Sn₃O₄ has a gap of about 2.9 eV. La₂MoO₆ is characterized by a gap of approximately 3.65 eV. Take the gap of C₈H₂₂N₂OBi₂I₈ to be about 1.91 eV. CdFe₂O₄'s gap is 2.3 eV. The conduction band of ZnRh₂O₄ lies around 2.2 eV above its valence band. RbBe₂BO₃F₂ is an insulator with a gap of approximately 8.18 eV.